Al0.2Ga0.8Sb and Cs3(Sb0.43Bi0.57)2Br9 have gaps of 0.94 and 2.11 eV, respectively.

It takes about 0.17 eV to lift an electron across the gap of Sb1.97Cr0.03Te3.

The valence and conduction bands of Ca3AlSb3 are separated by about 0.65 eV.

What is the gap of AgSb0.3Bi2.7S5? It is 0.6 eV.

The gap of Ca2InSbO6 is approximately 4.5 eV.

The gap of Ga0.832In0.168As0.134Sb0.866 is 0.56 eV.

Cerium antimonide is a metallic conductor, and has no gap.

SrPt2Sb2 is a metallic conductor, and has no gap.

Aluminium antimonide (AlSb) has a gap of 1.6 eV.